Table 5. Band gap of some solids
Material	Eg (eV)
NaZrCuSe₃	1.0
NaBiMoWO₈	3.24
Na₂FeH₄C₅(N₂O)₃	2.45
NaScTe₂	1.2
NaSc(SeO₃)₂	5.5
Na₂SrSiS₄	3.87
NaYbSe₂	1.9
NaInS1.5Se0.5	2.89
Na₂Ga₂GeS₆	3.29
NaSn₂As₂	0